Some typical values of the band-gap energy are 0.84 eV for Ca₆SiGeO₂ and 0 eV for LaRh₃Si₂.